Ba₂InO₃F exhibits a forbidden gap of 4.28 eV.

It takes 1.54 eV to lift an electron across the forbidden gap of Ga0.2In0.8P.